IrS2 is a semiconductor. Its energy gap is 0.9 eV.

Another example is PbS0.5Se0.5, with an energy gap of about 0.33 eV.